Take the gap of Cs₂TeBr₆ to be 2.2 eV. For CsPb2Cl1.77Br3.23, the gap is around 3.91 eV. The valence and conduction bands of Cs₂PdBr₆ are separated by 1.6 eV. It takes 1.88 eV to lift an electron across the gap of BiSBr. What is the gap of BiLi? It has none, as it is a metal. Cs₂KBiCl₆ is a wide-gap material whose gap is approximately 3.35 eV. Take the gap of BaZr0.9999Bi0.0001O3 to be about 4.9 eV. Cs3Sb0.48Bi1.52Cl9's gap is about 2.88 eV. BiOBr ($E_g$ = 2.75 eV) is a semiconductor. Another example is Bi₂Se₃, with a gap of around 0.27 eV.